Iridium is a metallic conductor, and has no band gap.

SrIr4In2Ge4 exhibits a band gap of approximately 0.25 eV.